| Material | Forbidden gap (eV) |
|---|---|
| RbLaTa₂O₇ | 3.88 |
| CrTaO₄ | 2.82 |